Experimental results

Experiment gives CH2O2 (Pna21) a heat of fusion of 12.7 kJ/mol.

Experiments find that PbMoO4 (I41/a, at 1,338 K, by differential scanning calorimetry, on a powder) has a heat of fusion of 62.28 kJ/mol.